Experimental results

| composition | value [at.% Pd], measured |
|---|---|
| PtS (P42/mmc, 1173 K): Solubility limit of Pd replacing Pt in tetragonal PtS (cooperite) at 900 °C, Ni-free: the highest Pd content of the PtS structure, in atomic per cent (apparently of all atoms, sulfur included) | 12.5 |